The band gap in ZnF2 amounts to 7.0 eV. The accepted value for the band gap of Sr2TiO3F2 is around 3.36 eV.